The band gap is 1.68 eV for zirconium disulphide, 0 eV for zirconium silicon sulfide, 0 eV for ZrNi2Al, 1.88 eV for BaHf0.45Zr0.55S3, 3.4 eV for BaZr0.96Fe0.04O3, 0 eV for Pd2ZrAl, 1.94 eV for BaHf0.54Zr0.46S3, 0 eV for Ru2Zr, 0 eV for Zr0.25Nb0.75 and 1.44 eV for RbCuZrS3.